| Material | Eg (eV) |
|---|---|
| SrCdSnS₄ | 2.05 |
| RbBiS₂ | 1.36 |
| AgAsS₂ | 2.08 |
| SnS1.62Se0.38 | 1.79 |